Values from experiment

Fe (Im-3m): Spontaneous volume magnetostriction of bcc Fe, (V ferromagnetic - V paramagnetic)/V paramagnetic, positive when ferromagnetic order expands the crystal; the larger of Ridley and Stuart's two values (published values disagree in size and sign) by measurement -> value 7.5 x 10^-3 (relative volume change)